The conduction band of CsTaWO6 lies about 3.5 eV above its valence band.

How wide is the band gap in Mo0.91W0.09Te2? It's approximately 0.98 eV.

For CuBi(WO4)2, the band gap is 1.8 eV.

Bi4MoWO12 has a band gap of approximately 2.59 eV.